| Crystal | $E_g$ (eV) |
|---|---|
| Cs2SnCl2.57Br3.43 | 3.51 |
| Cs2PbI2Cl2 | 3.04 |
| CsSnCl0.3Br2.7 | 1.87 |
| Ba1.724H2.447Cl | 3.1 |
| Cs2SnBr4.25Cl1.75 | 3.33 |
| CsTl0.84Cl3 | 2.5 |
| Cs3Sb0.96Bi1.04Cl9 | 2.83 |
| cesium sodium bismuth chloride (Cs2NaBiCl6) | 3.42 |
| Re6Se8Cl2 | 1.58 |
| Sr3Fe2Cl2O5 | 2.2 |